| Compound | Band gap (eV) |
|---|---|
| Cs₃BAs₂ | 1.8 |
| CsSnBrCl₂ | 2.42 |
| Cs₂Au₂Br₆ | 1.6 |
| CsHf0.5W1.5O6 | 3.5 |
| CsSnI₂Br | 1.4 |
| cesium sodium indium chloride (Cs₂NaInCl₆) | 4.9 |